K3Li2Nb5O15's band gap is about 3.2 eV.

Li2MnSn3S8 is characterized by a band gap of 1.28 eV.

For Li2NiSn3S8, the band gap is approximately 1.35 eV.

Lithium orthovanadate (Li3VO4) is a wide-gap material whose band gap is around 3.87 eV.

The band gap is 3.54 eV in LiBa2GaS4, against 3.0 eV in Cu0.11Li0.89GaO2.